Tc2Zr is a metal (Eg = 0 eV). With a gap of 1.46 eV, ZrSSe is a semiconductor. Zirconium tungstate (ZrW2O8) has a 4.0 eV gap. What is the gap of CuZr2? It has none, as it is a metal. Zr3Tl is metallic, so its gap is 0 eV. Zr3N4 (I-43d)'s gap is around 1.6 eV. Zr3Bi has a gap of 0 eV. It is a metal. Os2Zr has no gap: it is a metal. For barium zirconium sulfide (BaZrS3), Eg = 1.81 eV. The gap of dizirconium silicide (Zr2Si) is 0 eV, as it is metallic.